Some typical values of the band gap are 2.38 eV for K2Na2Sn3S8, 2.92 eV for Na6CdS4, 2.42 eV for CsAgCdS2, 0.95 eV for PtS2, 0.13 eV for GaNb4S8, 1.65 eV for GeS, 1.73 eV for NaSbS2, 1.6 eV for Cu3DyS3, 0 eV for MnNb3S6 and 0 eV for ThPS.